Gap
- thallium chloride (TlCl): 3.2 eV
- Hg3Se2Cl2: 3.2 eV
- niobium(V) chloride: 2.7 eV
- cesium hexachlorostannate(IV): 3.9 eV
- CsSnBrCl2: 2.42 eV
- CuTeCl: 1.4 eV